Band gap
- Ba3In2O5Cu2S0.5Se1.5: 1.44 eV
- Ba2InSbSe5: 1.92 eV
- Ba3SiO: 0.62 eV
- Ba3Fe2O5Cu2S2: 1.03 eV
- Ba3SnSb2Se8: 0.97 eV
- Ba0.928Ca0.072Si2: 1.17 eV